Ca2GeGa2S6O
Forbidden gap: 3.15 eV

BaZnGeSe4
Forbidden gap: 2.46 eV

magnesium germanium diphosphide (MgGeP2)
Forbidden gap: 2.0 eV

Ge0.914Sn0.086
Forbidden gap: 0.59 eV

Cr2Ge2Te6
Forbidden gap: 0.6 eV

cobalt digermanide (CoGe2)
Forbidden gap: 0 eV

Ga2GeSnSe6
Forbidden gap: 1.98 eV

YNiGe3
Forbidden gap: 0 eV

Eu2MnGe2S6O
Forbidden gap: 2.34 eV

Cu2EuGeSe4
Forbidden gap: 1.74 eV